Manganese gallium sulfide (MnGa₂S₄) possesses a gap of 3.47 eV.

UGa₂ has no gap: it is a metal.

The accepted value for the gap of CuGa0.75In0.25Se2 is 1.46 eV.

E_g(RuGa₂) = 0.42 eV.

CsGaS₃ exhibits a gap of approximately 2.78 eV.

For HgGaInS₄, E_g = 2.41 eV.

For (Al0.17Ga0.83)2O3, the gap is approximately 4.98 eV.

BaCu₃GaS₄'s gap is 2.2 eV.

In0.99Ga0.01As possesses a gap of 0.41 eV.

GaNb₄Se₈ is characterized by a gap of 0.12 eV.